LaCuSb₂ is metallic, so its band gap is 0 eV.

Li₃Sb (hexagonal) is a semiconductor with a band gap of 1.0 eV.

What is the band gap of antimony triiodide? It is approximately 2.3 eV.

Cobalt diantimonide is a narrow-gap material with a band gap of 0.17 eV.